Values from experiment

composition, source, unit cell
Ba3SrNb2O9 (P63/mmc), lab-measured, "a = 6.064 Å, c = 15.38 Å, 16.33 Å³ per atom"
"SiO2 (P3121, powder, alpha-quartz)", lab-measured, "a = 4.92 Å, c = 5.403 Å"
SrLiAs (Pnma), lab-measured, "a = 7.646 Å, b = 4.516 Å, c = 8.04 Å"
CrAs0.35Sb0.65 (P63/mmc), lab-measured, "a = 3.873 Å, c = 5.704 Å"
"Na3MoCl6 (P-31c, 293 K)", lab-measured, "a = 6.871 Å, c = 12.253 Å"
"Mn3Si2Te6 (P-31c, powder, 300 K)", lab-measured, "a = 7.032 Å, c = 14.249 Å"
BaCuP2O7 (P-1), lab-measured, 12.84 Å³ per atom
Al3Sc0.91Y0.09 (Pm-3m), lab-measured, a = 4.114 Å
"C13H6O4S5 (Cm, 293 K)", lab-measured, 13.71 Å³ per atom
"Cd3As2 (I41/acd, body-centred tetragonal I41/acd)", lab-measured, "a = 12.665 Å, c = 25.516 Å"
"C2H5O2N (P21/c, 81 K)", lab-measured, 7.55 Å³ per atom
"K3NaFeCl6 (R-3c, 293 K)", lab-measured, "a = 12.033 Å, c = 13.863 Å, 26.34 Å³ per atom"